Take the band gap of Cu2Sn3S7 to be approximately 0.93 eV. MnCu2GeSe4 is a semiconductor. Its band gap is 1.48 eV. The conduction band of ScCuS2 lies about 2.05 eV above its valence band. YCuOSe has a 2.58 eV band gap.